PrRh₂Si₂
Bandgap: 0 eV

B₄Rh₄Tm
Bandgap: 0 eV

CeBRh₃
Bandgap: 0 eV

RhP₂
Bandgap: 1.0 eV

Ca₃Rh₄Sn₁₃
Bandgap: 0 eV

RhAsS
Bandgap: 1.2 eV